Cu2ZnSnS1.84Se2.16 is known to have a band gap of 1.27 eV.

Ag₃Sn has no band gap: it is a metal.